Laboratory data

Researchers measured VO2 (Pnma) and found that its unit cell is a = 9.446 Å.
When LaNi2(P0.50Ge0.50)2 (I4/mmm, ThCr2Si2-type body-centred tetragonal, 300 K) is measured, the unit cell is a = 4.081 Å, c = 9.742 Å.